Values from experiment

compound, source, unit cell
BaFeF4 (Cmc21), measured, b = 14.86 Å
VSb2O5 (C2/c), measured, "a = 17.989 Å, b = 4.792 Å, c = 5.5 Å"
"CeCrGe3 (P63/mmc, powder, hexagonal perovskite, 5 K)", measured, "a = 6.112 Å, c = 5.696 Å"
"Nb2SB0.05C0.95 (P63/mmc, 293 K)", measured, "a = 3.284 Å, c = 11.5 Å"
"NiH14SO11 (P212121, 295 K)", measured, "a = 6.751 Å, b = 11.746 Å, c = 12.003 Å, 8.81 Å³ per atom"
V3Sn (Pm-3n), measured, "a = 4.958 Å, 15.23 Å³ per atom"
Y3Si2ClO8 (Pnma), measured, "a = 6.858 Å, b = 17.752 Å, c = 6.186 Å, 13.45 Å³ per atom"
"C4H4N2O (P21/c, 100 K)", measured, 8.95 Å³ per atom
SrYCuS3 (Pnma), measured, "a = 10.184 Å, b = 3.938 Å, c = 12.943 Å"
K3Sb2Au3 (R-3m), measured, "a = 6.198 Å, c = 21.52 Å"
NaSbO3 (R-3), measured, "a = 5.301 Å, c = 15.932 Å, 12.92 Å³ per atom"
Ce2Zn17 (R-3m), measured, "a = 9.091 Å, c = 13.285 Å, 16.68 Å³ per atom"
"RbTbSe2 (R-3m, 153 K)", measured, "a = 4.22 Å, c = 23.631 Å"
CrB (Cmcm), measured, "a = 2.967 Å, b = 7.868 Å, c = 2.931 Å"
Na2Sn3Au (P63/mmc), measured, "a = 9.585 Å, c = 7.516 Å"
EuGa3(BO3)4 (R32), measured, "a = 9.464 Å, c = 7.465 Å"